Rb2PdC2 is a semiconductor with a band gap of 2.77 eV.

C14H10 is known to have a band gap of around 3.9 eV.